Another example is ZnFe2O4, with a band gap of around 1.9 eV. Cu2Ga2.4ZnS5.6 is a semiconductor whose band gap is around 2.3 eV. NaLiZnS2 has a band gap of around 3.41 eV. Be0.6Zn0.4O and BaZnBO3F have band gaps of 5.01 and 5.56 eV, respectively. Cu1.92Zn0.98Ge0.18Si0.85Se4 possesses a band gap of approximately 1.95 eV.